Sodium bromide (NaBr) is an insulator with an energy gap of around 7.5 eV. NaBa₄Ge₃S₁₀Cl (Eg = 3.49 eV) is a wide-gap material. Consider NaSb₃F₁₀, which has an energy gap of around 5.0 eV. Take the energy gap of NaSn0.5Mn0.5S2 to be 0.7 eV. What is the energy gap of NaOsO₃? It is approximately 0.1 eV. Another example is NaIn0.9Fe0.1O2, with an energy gap of approximately 2.8 eV.